Band gap
- TiSiRu2: 0.24 eV
- RuS1.92: 1.29 eV